Table 1. Band-gap energy of some solids
Material	E_g (eV)
Cu3ScS3	1.86
PtSc	0
Sc(IO3)3	4.52
ScCu	0
ScBr3	3.5
ScMo6S8	0